CuN3 is known to have a band gap of 4.17 eV. The band gap of Li3SrMnN3 (1.11 eV) is narrower than that of Mn2As4H32S16N8 (2.31 eV). Zn2NCl is a wide-gap material with a band gap of 3.21 eV.